Rb6(PS5)(P2S10)
Band gap: 2.3 eV

Al6Re
Band gap: 0 eV

Re
Band gap: 0 eV

V3Re
Band gap: 0 eV

V3Re7
Band gap: 0 eV

Mo2Re
Band gap: 0 eV

ReSi2
Band gap: 0.13 eV

Re2Zr
Band gap: 0 eV

ReBe22
Band gap: 0 eV

La3Rh4Pb13
Band gap: 0 eV